Band-gap energy
- RbOs2O6: 0 eV
- CuAlGaO4: 1.87 eV
- lithium cesium molybdate: 4.2 eV
- bismuth calcium niobate (CaBi2Nb2O9): 3.46 eV
- strontium hafnium oxide: 6.1 eV
- Rb3Na(MoO4)2: 4.84 eV
- Sr2TiO3F2: 3.36 eV
- Bi3SbO7: 2.71 eV
- C22H22N2O2S2: 2.73 eV
- Sr2FeGe2S6O: 2.24 eV